| Crystal | Band gap (eV) |
|---|---|
| Sn0.97Ni0.03O2 | 3.76 |
| LiLa3SnS7 | 2.4 |
| U2SnRh2 | 0 |
| SnZr0.58Ti0.42Se3 | 0.78 |
| tin disulfide (SnS2) | 2.2 |
| KGaSnS4 | 2.1 |